Another example is Ni(HO)₂, with an energy gap of 3.5 eV. The valence and conduction bands of C₁₆H₂₂Cl₆F₂N₂Sn are separated by 4.24 eV. The energy gap in C₂₂H₁₄ (P-1) amounts to approximately 1.78 eV. It takes 2.73 eV to lift an electron across the energy gap of C₂₂H₂₂N₂O₂S₂. H₂ is known to have an energy gap of 15.0 eV. It takes about 3.39 eV to lift an electron across the energy gap of MoH₂Te₂O₈.